The forbidden gap is 3.2 eV for Pb5Ge3O11, 0.34 eV for PbTe0.45Se0.35S0.2, 0.16 eV for Pb0.93Sn0.07Te and 1.68 eV for Ag2PbGeS4.